The accepted value for the bandgap of HoFe0.5Cr0.5O3 is 1.94 eV. CeCrB4 is a metal, with no bandgap.